| Material | $E_g$ (eV) |
|---|---|
| Ba3Sc2Ag2Se2O5 | 2.58 |
| Ba2ZnCu2(SeO)2 | 2.22 |
| Tl2SiSe3 | 2.1 |
| EuAgSeF | 2.11 |
| tin selenohypodiphosphate | 1.73 |
| gallium(II) selenide | 2.05 |
| LaOCuSe | 2.8 |
| CuIn3Se5 | 1.21 |
| Ga0.997B0.003Se | 1.96 |
| Ga2Se0.3Te2.7 | 1.15 |